By experiment, one obtains for Al2SiO5 (Pnma) an elastic constant C22 of 388 GPa.
By experiment, one obtains for LiAl(SiO3)2 (C2/c) an elastic constant C22 of 230.7 GPa.